Na₈Pb₂(Ge₂S₆)₂ is characterized by an energy gap of around 2.43 eV.

In8S2.82Te12.18 exhibits an energy gap of around 1.12 eV.

The conduction band of Li₂SrSiS₄ lies approximately 3.94 eV above its valence band.

For indium(II) sulfide (InS), the energy gap is about 1.9 eV.

Na₂Ga₂GeS₆ (Eg = 3.29 eV) is a wide-gap material.

With an energy gap of approximately 1.49 eV, GeS0.79Se0.21 is a semiconductor.